Experimental results

According to lab measurements, Li3PO4 (Pmn21, at 589 nm, least principal value) has a refractive index of 1.55.
In the laboratory, MgF2 (P42/mnm, at 1083 nm, along c, 293 K) shows a refractive index of 1.3846.
In the laboratory, Ge (Fd-3m, at 2000 nm, 293 K) shows a refractive index of 4.1008.
In the laboratory, CaClF (P4/nmm, at 589 nm, in the basal plane) shows a refractive index of 1.668.
According to lab measurements, Li2BeF4 (R-3, at 589 nm, along c) has a refractive index of 1.319.
According to lab measurements, ScF3 (Pm-3m, at 589 nm) has a refractive index of 1.4.
According to lab measurements, UO2 (Fm-3m, film, at 800 nm) has a refractive index of 2.29.
According to lab measurements, Tl3AsS4 (Pnma, at 10600 nm, least principal value) has a refractive index of 2.498.
According to lab measurements, Na2SeO4 (Fddd, powder, at 589 nm, greatest principal value) has a refractive index of 1.534.
In the laboratory, Be2SiO4 (R-3, powder, at 589 nm, along c) shows a refractive index of 1.669.
In the laboratory, CuCl2(H2O)2 (Pmna, at 589.3 nm, middle principal value) shows a refractive index of 1.685.
According to lab measurements, NiCO3 (R-3c, at 589 nm, in the basal plane) has a refractive index of 1.93.